Mo4Ru2Se8 has a 1.3 eV band gap. Ag3AuSe2 and Nd2Se3 have band gaps of 0.9 and 1.6 eV, respectively. MgGa2Se4 (I-4) possesses a band gap of 2.96 eV.